How wide is the band gap in Ca2CuO2Cl2? It's 2.04 eV. What is the band gap of Al2Cu? It has none, as it is a metal. For Cu2BaSnSeS3, $E_g$ = 1.8 eV. Cs2LiVO4 is characterized by a band gap of 3.7 eV. CsAu(IO3)4 has a band gap of 2.6 eV. The band gap of Cs2Ga2Se5 is around 2.08 eV.